Reported measurements

formula, source, Vickers hardness [GPa]
"MoB (Cmcm, load 0.49 N)", measured, 24.5